| Crystal | Eg (eV) |
|---|---|
| Ca₂CdP₂ | 1.98 |
| Ba₂CdTeO₆ | 3.3 |